Laboratory data

| composition | value [K], experimental |
|---|---|
| Ni (Fm-3m, polycrystal): Ferromagnetic Curie temperature of Ni with 9.2 at.% Cr, lowered from 627 K in pure Ni | 115 |
| GdCo5 (P6/mmm): Curie temperature (ferrimagnetic order) of GdCo5 with no Ni, the starting point of the GdCo5-xNix series | 1000 |